E_g(ErCrO3) = 3.28 eV. Another example is HoFe0.5Cr0.5O3, with a forbidden gap of about 1.94 eV. Cr3Si is a metal, with no forbidden gap. The forbidden gap of CrOCl is 2.8 eV. Bi2CrO6 has a forbidden gap of about 2.05 eV. La2CrO6 is characterized by a forbidden gap of 2.39 eV. The accepted value for the forbidden gap of HgCr2S4 is approximately 1.4 eV. Take the forbidden gap of CrAg(PS3)2 to be 1.32 eV. Cr2B is a metal (E_g = 0 eV). Na2Cr3As3 has a forbidden gap of 0 eV. It is a metal.